Cs2TiI2Br4's band gap is approximately 1.38 eV. The band gap of Cs2SnI3.18Br2.82 is 1.52 eV. NaBr possesses a band gap of about 7.5 eV. Hg3Te2Br2 is characterized by a band gap of 2.7 eV. $E_g$(Cs3Bi0.96Sb1.04Br9) = 2.47 eV. The accepted value for the band gap of LiBr is 7.6 eV.